BaTeO3 (P21/m)
Band gap: 3.7 eV

Ba1.764H2.529I
Band gap: 3.1 eV

BaAu2S2
Band gap: 2.49 eV

BaTiS3
Band gap: 0.3 eV

BaZr0.92Fe0.08O3
Band gap: 3.2 eV

BaSe3
Band gap: 1.6 eV

BaFe4As12
Band gap: 0 eV

Ba3Si6O12N2
Band gap: 5.25 eV

Ba3Y4O9
Band gap: 5.59 eV

BaNbO(IO3)5
Band gap: 3.64 eV